Na4SnSe4's energy gap is 2.17 eV. The conduction band of Na3InP2 lies about 1.37 eV above its valence band. NaLa(WO4)2 is a wide-gap material. Its energy gap is approximately 4.07 eV. Sodium iridate is known to have an energy gap of approximately 0.42 eV. Na8Pb2(Ge2S6)2 is known to have an energy gap of 2.43 eV. The energy gap of Na3CuSnSe4 (2.07 eV) is narrower than that of NaAu(IO3)4 (2.6 eV). NaBa4Ge3S10Cl has a wider energy gap (3.49 eV) than Na0.2K0.8AsSe2 (2.07 eV). Sodium fluoride is an insulator whose energy gap is about 11.5 eV.